Experimental results

By experiment, one obtains for Fe0.59Mn0.22Cr0.19N0.03 (Fm-3m, fcc austenite, disordered solid solution) a unit cell of a = 3.62 Å.

By experiment, one obtains for HfPd3 (P63/mmc) a unit cell of a = 5.595 Å, c = 9.192 Å, 15.57 Å³ per atom.

By experiment, one obtains for C8H5N5 (P-1, 293 K) a unit cell of 11.91 Å³ per atom.

Measurements on C10H14Cl2MnN2O2 (P-1, 150 K) yield a unit cell of 10.40 Å³ per atom.

By experiment, one obtains for Eu3BWO9 (P3) a unit cell of a = 8.58 Å, c = 5.41 Å, 12.32 Å³ per atom.

Measurements on C5H9O8Zn (P-1, 291 K) yield a unit cell of 8.66 Å³ per atom.

Measurements on Na2RuO3 (C2/c, powder, ordered monoclinic honeycomb, 100 K) yield a unit cell of a = 5.413 Å, b = 9.359 Å, c = 10.811 Å.

By experiment, one obtains for RbPb2Br5 (I4/mcm, powder, tetragonal (NH4)Pb2Br5 type, 300 K) a unit cell of a = 8.445 Å, c = 14.593 Å.

By experiment, one obtains for FeZn13 (C2/m) a unit cell of a = 13.408 Å, b = 7.605 Å, c = 5.074 Å.

By experiment, one obtains for AgH4C2S2N3 (P21/c, 100 K) a unit cell of 12.92 Å³ per atom.

By experiment, one obtains for Be2W (P63/mmc, powder) a unit cell of a = 4.452 Å, c = 7.309 Å.

By experiment, one obtains for TiGa3 (I4/mmm) a unit cell of a = 3.789 Å, c = 8.734 Å, 15.67 Å³ per atom.